Bandgap
- Ca3PbN: 0 eV
- La2CaB10O19: 8.3 eV
- Ca6Sb0.94Bi1.06N2: 1.1 eV
- CaNi2: 0 eV